The band gap is 6.8 eV for NH4H2PO4, 5.0 eV for C10H8, 4.88 eV for KH3(SeO3)2, 1.85 eV for EuH2, 4.95 eV for NaH3(SeO3)2 and 3.1 eV for Ba1.812H2.618Br.